Laboratory data

composition & method & unit cell \\
\hline
Er5Rh2In4 (Pbam, polycrystal, 295 K) & experiment & a = 7.926 Å, b = 17.978 Å \\
Nd3Pd6Sb5 (Pmmn) & experiment & c = 9.962 Å \\
LiMgBN2 (I4/mmm) & experiment & a = 3.798 Å, c = 8.916 Å \\
SrIrO3 (C2/c, ceramic, monoclinic 6H-type) & experiment & a = 5.598 Å, b = 9.629 Å, c = 14.195 Å \\
K4WS3O14 (P21/c, 120 K) & experiment & 15.26 Å³ per atom \\
K2BeO2 (P21/c) & experiment & a = 7.09 Å \\
Cs3MnF7 (P4/mbm) & experiment & a = 8.369 Å, c = 6.233 Å, 19.84 Å³ per atom \\
Ge (P63/mmc, nanostructure) & experiment & a = 3.986 Å, c = 6.577 Å \\
H2C3Br (Pbca, 295 K) & experiment & a = 7.837 Å, b = 15.258 Å, c = 11.706 Å, 14.58 Å³ per atom \\
Li3AlP2 (Cmce, powder, orthorhombic, layered, 300 K) & experiment & a = 11.514 Å, b = 11.763 Å, c = 5.82 Å \\
Re2P (Pnma) & experiment & a = 5.54 Å, b = 2.939 Å, c = 10.04 Å, 13.62 Å³ per atom \\
C10H7O (P-1, 150 K) & experiment & 9.61 Å³ per atom \\
K2TeBr6 (P21/c) & experiment & 33.61 Å³ per atom \\
BaFeO2.5 (P21/c, powder, monoclinic vacancy-ordered perovskite, 300 K) & experiment & a = 6.975 Å, b = 11.728 Å, c = 23.451 Å \\
CeFeH8C6N6O4 (Cmcm, 173 K) & experiment & a = 7.381 Å, b = 12.784 Å, c = 13.619 Å, 12.36 Å³ per atom \\
MnCo2Ge (Fm-3m, polycrystal, 295 K) & experiment & a = 5.76 Å \\
K3Yb(PO4)2 (P21/m, powder, 295 K) & experiment & a = 7.396 Å, b = 5.604 Å, c = 9.315 Å \\
CaCO3 (P65) & experiment & a = 7.112 Å, c = 25.409 Å, 12.37 Å³ per atom \\
Ba5Ta4O15 (P-3m1, powder) & experiment & a = 5.79 Å, c = 11.802 Å \\
HoTaO4 (P2/c, powder, 300 K) & experiment & a = 5.114 Å \\
Tm10Co3In10 (Pbam, powder) & experiment & a = 25.282 Å, b = 23.874 Å, c = 3.54 Å \\
CeOs4Sb12 (Im-3, powder, filled skutterudite) & experiment & a = 9.304 Å \\
Mn2O3 (Ia-3) & experiment & a = 9.41 Å, 10.42 Å³ per atom \\
CBr4 (C2/c) & experiment & 31.88 Å³ per atom \\
Er3Cu4Ge4 (Immm) & experiment & a = 4.152 Å, b = 6.605 Å, c = 13.789 Å, 17.19 Å³ per atom \\
C21H22OS2 (P-1, 113 K) & experiment & 9.44 Å³ per atom \\
AsCSF11 (P21/c) & experiment & 14.26 Å³ per atom \\
Kr (P63/mmc, film, 26 K) & experiment & a = 4 Å \\
BP (F-43m) & experiment & a = 4.55 Å, 11.77 Å³ per atom \\
NdCuSeO (P4/nmm) & experiment & a = 3.985 Å, c = 8.747 Å \\
H8C3NCl (P21/c, 296 K) & experiment & 9.42 Å³ per atom \\
LaF3 (P6322) & experiment & a = 7.176 Å, c = 7.344 Å, 13.65 Å³ per atom \\